Forbidden gap
- Sr3Ti2O5F4: 3.51 eV
- Sr2SnSe3F2: 2.24 eV
- BaCuTeF: 2.3 eV
- EuFe2P2: 0 eV
- FeP2: 0.37 eV
- Ba2FeBiS5: 1.28 eV
- PbFe12O19: 2.3 eV
- CuFeO2: 1.5 eV
- BaFe2Se3: 0.25 eV
- Fe2As: 0 eV